The band gap is 5.2 eV for PbClF, 2.74 eV for TlHgCl₃, 3.51 eV for Cs2SnCl2.57Br3.43, 3.9 eV for Cs₂SnCl₆, 2.87 eV for La₅As₂S₉Cl₃, 3.5 eV for Hg₂Cl₂, 8.0 eV for KClO₃, 3.65 eV for Gd₃WO₆Cl₃, 2.54 eV for Hg₇InS₆Cl₅ and 0 eV for LaCo₂AsN.